NaIn₅S₈
Energy gap: 2.4 eV

LaErS₃
Energy gap: 1.6 eV